ZrNi₂Al is a metal, with no band gap. Ni0.5Zn0.5Fe2O4 ($E_g$ = 2.02 eV) is a semiconductor. Sr₂NiTeO₆ is a wide-gap material. Its band gap is 3.71 eV. What is the band gap of Ce₂Ni₃Si₅? It has none, as it is a metal. Yb₂Ni₁₂As₇ is a metal, with no band gap. Ni₃Sn is a metallic conductor, and has no band gap. NiAl₂O₄ possesses a band gap of around 3.34 eV. LaNi₂Ge₂ is a metal ($E_g$ = 0 eV). LuNi₄P₂ is metallic, so its band gap is 0 eV. For Ni₃Si, the band gap is zero.